KPbBiSe3 and KInSn2S6 have band gaps of 0.58 and 2.17 eV, respectively.

Take the band gap of KCeSe4 to be 1.59 eV.

The band gap of K0.8Fe1.6Se2 is approximately 0.5 eV.